It takes around 4.84 eV to lift an electron across the band gap of Rb₃Na(MoO₄)₂. MoBe₁₂ has no band gap: it is a metal. What is the band gap of NaBiMoWO₈? It is 3.24 eV. The valence and conduction bands of lanthanum(III) molybdate are separated by 3.6 eV.